How wide is the band gap in iron orthoniobate? It's about 2.05 eV.

For CeFe₂Al₁₀, the band gap is 0.06 eV.

The conduction band of Ca₂FeClO₃ lies around 2.19 eV above its valence band.

For UFe₄P₁₂, E_g = 0.05 eV.